Yb₂Ni₁₂P₇ has no band gap: it is a metal. Nickel monosilicide is a metal, with no band gap. Sc₆NiTe₂ is a metallic conductor, and has no band gap. NiMoO₄ (C2/m) is a semiconductor. Its band gap is 2.2 eV.